## FeSe (Cmme): Slope of the tetragonal-to-orthorhombic (nematic) transition temperature of FeSe with symmetric biaxial strain in the (001) plane, tensile positive, c axis free: tension raises the transition by about 22 K per 1%. Taken from the in-plane symmetric part (0.34 of the applied strain) of a strain of up to about 0.15% applied at 45 degrees to the Fe-Fe bonds
Lab-measured results
value: 2200 K per unit strain